Bandgap
- AgAl0.2Ga0.8O2: 2.31 eV
- tin(II) oxide (SnO): 0.7 eV
- NdCuO₂: 3.14 eV
- erbium orthochromite (ErCrO₃): 3.28 eV
- cadmium metastannate: 3.0 eV
- vanadium(IV) oxide (VO₂): 0.65 eV